Table 5. Band gap of some solids
Material	$E_g$ (eV)
LiMgP	2.43
aluminium phosphide	2.45
PRuTi	0
CaCd2P2	1.58